Laboratory data

AgH9C6BrN2 (P21/c, 296 K) | lab-measured | unit cell 10.77 Å³ per atom
C4H2O (C2/c, 200 K) | lab-measured | unit cell 10.12 Å³ per atom
ZrS3 (P21/m) | lab-measured | unit cell a = 5.124 Å, b = 3.624 Å, c = 8.98 Å
GdCo2.5Ni2.5 (P6/mmm) | lab-measured | unit cell a = 4.94 Å, c = 3.979 Å
B2Mo2Ir (Pnnm) | lab-measured | unit cell a = 7.356 Å, b = 9.422 Å, c = 3.231 Å, 11.20 Å³ per atom
Ag (Fm-3m, 293 K) | lab-measured | unit cell a = 4.086 Å, 17.05 Å³ per atom
HoPbAu (F-43m) | lab-measured | unit cell a = 6.718 Å, 25.27 Å³ per atom
HfGeS (P4/nmm) | lab-measured | unit cell a = 3.61 Å, c = 7.94 Å
In2Ge2O7 (C2/m, 300 K) | lab-measured | unit cell a = 6.647 Å, b = 8.773 Å, c = 4.918 Å
V3Sn (Pm-3n, polycrystal) | lab-measured | unit cell a = 4.99 Å
Er2Ni2Sn (P4/mbm) | lab-measured | unit cell c = 3.643 Å
Co3Sn0.6In1.4S2 (R-3m, 298 K) | lab-measured | unit cell a = 5.315 Å, c = 13.558 Å
Dy2Te4O11 (C2/c) | lab-measured | unit cell 14.40 Å³ per atom
Na3Fe(PO4)2 (C2/c, powder, monoclinic, 300 K) | lab-measured | unit cell a = 9.071 Å, b = 5.032 Å, c = 13.868 Å
SrS (Fm-3m) | lab-measured | unit cell a = 6.02 Å, 27.27 Å³ per atom
SnSe1.96Cl0.04 (P-3m1, doped, hexagonal layered) | lab-measured | unit cell a = 3.809 Å, c = 6.132 Å
LiCoFeF6 (P42/mnm) | lab-measured | unit cell c = 9.159 Å
CuI (P-3m1, nanostructure) | lab-measured | unit cell a = 4.15 Å
Sc6RhTe2 (P-62m, polycrystal, 295 K) | lab-measured | unit cell c = 3.808 Å
AgHg3As2Cl3 (C2/c) | lab-measured | unit cell 25.30 Å³ per atom
Cu2MnHf3S8 (Fd-3m, powder, thiospinel, Mn/Hf disordered on octahedral site) | lab-measured | unit cell a = 10.398 Å
P3N5 (Imm2, powder) | lab-measured | unit cell b = 12.872 Å
Cs2ThAs2O8 (I41/amd, 293 K) | lab-measured | unit cell a = 7.321 Å, c = 18.623 Å, 19.19 Å³ per atom
Ti3Si0.25Ge0.75C2 (P63/mmc) | lab-measured | unit cell c = 17.796 Å